Consider Cs₂ZnGe₃Te₈, which has a bandgap of about 1.07 eV. For Pr₂TeO₆, $E_g$ = 3.7 eV. GaTe0.65Se0.35 exhibits a bandgap of around 1.8 eV. AgIn₅Te₈ (alloy) ($E_g$ = 0.99 eV) is a semiconductor. For Pt₃Te₄, the bandgap is zero. With a bandgap of 0.86 eV, HgIn₂Te₄ is a semiconductor.